Consider Gd1.05Sc0.95Se3, which has a band gap of approximately 1.2 eV. For Gd4Ti(SeO)4, $E_g$ = 0.38 eV. Gd2InSbO7 exhibits a band gap of 2.9 eV. GdPdBi exhibits a band gap of around 0.08 eV.